Experimental results

Researchers measured Te (P3221, 293 K) and found that its unit cell is a = 4.456 Å, c = 5.928 Å.